As measured, BaTiS3 (P63/mmc, roughly, for wavelengths of about 4 µm and above, by infrared spectroscopy and ellipsometry, on a single crystal) is found to have a birefringence of 0.8.
CsHgNCl2O3 (P63/mmc, at 546 nm) was studied experimentally, and its birefringence equals 0.145.
FeBiO3 (R3c, at 550 nm, optically negative, 297 K) was studied experimentally, and its birefringence equals 0.34.
MgGa2Se4 (I-4, at 546 nm) was studied experimentally, and its birefringence equals 0.048.